| Crystal | Bandgap (eV) |
|---|---|
| Pt2Si2Y | 0 |
| PuPt3 | 0 |
| PuPt2In7 | 0 |
| PuS | 0.24 |
| PuRh3 | 0 |
| RbLaTa2O7 | 3.88 |
| Rb7NbAs4 | 1.8 |
| RbTaGeS5 | 1.92 |
| RbSc(SeO3)2 | 4.9 |
| RbZnAgS2 | 2.05 |